Tl4PbTe3 and TlGaSe2 have forbidden gaps of 0.19 and 1.93 eV, respectively.